The forbidden gap is 1.3 eV for Cu(NCS)2, 2.88 eV for Y3GaS6, 3.8 eV for CsYSiS4, 1.7 eV for Sb2S3, 2.2 eV for CsCuS6, 3.93 eV for Na2Ga2SiS6, 1.53 eV for SnS0.8Se1.2, 1.71 eV for SnS1.2Se0.8, 2.52 eV for C30H38N2O2S2 and 1.4 eV for TlS2.